Measured properties

Q: What saturation moment per atom has been measured for CoPt (P4/mmm)?
A: 1.2 μB.

Task: give the experimental result for MnAl2Fe (Pm-3m, 5 K).
Answer: saturation moment per atom 0.47 μB

Q: What saturation moment per atom has been measured for CrFe2Si (Fm-3m, polycrystal, 5 K)?
A: 0.51 μB.

Q: What saturation moment per atom has been measured for CrFeCoSi (Fm-3m)?
A: 0.7 μB.